CeRh2As2
Band gap: 0 eV

CeO2
Band gap: 3.2 eV